Measured properties

[measured] LaNiO2 (P4/mmm, powder): Total oxygen content refined by neutron diffraction in CaH2-reduced infinite-layer LaNiO2 powder with 10% of the Ni replaced by Al (refined formula LaNi0.9Al0.1O2.11H0.07). The ideal crystal has 2; the excess is apical oxygen left between the NiO2 planes, attributed to Al keeping octahedral coordination: value = 2.11 O atoms per formula unit